Measured properties

## LaRuAsO (P4/nmm, ceramic, ZrCuSiAs type, tetragonal, calorimetric)
Experimental results
Debye temperature: 330 K

## SrGa0.8Al0.2Ge (P6/mmm, calorimetric)
Experimental results
Debye temperature: 278 K

## SrNi2Ge2 (I4/mmm, ceramic, ThCr2Si2-type body-centered tetragonal, calorimetric)
Experimental results
Debye temperature: 287 K

## La7Pd3 (P63mc, hexagonal Th7Fe3-type, calorimetric)
Experimental results
Debye temperature: 159 K

## KBi2 (Fd-3m, calorimetric)
Experimental results
Debye temperature: 123.4 K

## Sr2Cr3As2O2 (I4/mmm, ceramic, tetragonal Sr2Mn3As2O2-type, calorimetric)
Experimental results
Debye temperature: 320.3 K

## Al1.01Co0.99 (Pm-3m, calorimetric)
Experimental results
Debye temperature: 630 K

## Mo8Ga41 (R-3, V8Ga41 type, calorimetric)
Experimental results
Debye temperature: 201 K